For PbTaSe2, the band gap is zero. Ba2PbO4 exhibits a band gap of approximately 1.7 eV. PbSbO2Br exhibits a band gap of 2.67 eV. PbS0.5Se0.5 exhibits a band gap of 0.33 eV.